La6Ni6P17 has no band gap: it is a metal. Li4P2S6 has a 3.74 eV band gap. Consider AsP, which has a band gap of 0.23 eV. CsCuPSe3 has a 2.44 eV band gap. Ti2Te2P is a metal, with no band gap. AlP is a semiconductor with a band gap of 2.45 eV.